Energy gap
- NaBiO₃: 2.6 eV
- CoTa₂O₆: 3.22 eV